Cu1.96Zn0.99Ge0.28Si0.74Se4 (E_g = 1.86 eV) is a semiconductor.

How wide is the band gap in zinc rhodate? It's 2.2 eV.

Another example is Zn0.95Mg0.05O, with a band gap of approximately 3.26 eV.

The band gap in Cs2ZnGe3Te8 amounts to 1.07 eV.